YbPd2Sn has a band gap of 0 eV. It is a metal.

The conduction band of NaSnP lies 0.95 eV above its valence band.

Zinc tin trioxide (ZnSnO3)'s band gap is about 3.5 eV.

La2Au3Sn6 has no band gap: it is a metal.

Cs2SnAs2Se9 is known to have a band gap of 1.45 eV.

Bismuth tin oxide (Bi2Sn2O7)'s band gap is 2.75 eV.